Ga1.2In0.8O3 is characterized by a gap of approximately 3.82 eV. For indium nitride, Eg = 0.7 eV.